For Cu₂ZnSiTe₄, the band gap is 1.47 eV. SrCu₂Sb₂ is a metallic conductor, and has no band gap. With a band gap of 2.24 eV, Cu0.675Ga0.62Ge0.365S2 is a semiconductor. KCu₄S₂Te has no band gap: it is a metal.